CeCrGe3 has a band gap of 0 eV. It is a metal.

CeRuSi has no band gap: it is a metal.

CePtSi is a metal, with no band gap.

CeSb has a band gap of 0 eV. It is a metal.